NdGaO3's forbidden gap is approximately 3.8 eV.

GdAlO3 has a 7.08 eV forbidden gap.

LaZrO2N is a semiconductor whose forbidden gap is 2.8 eV.

It takes 3.91 eV to lift an electron across the forbidden gap of ScCuCa0.01O2.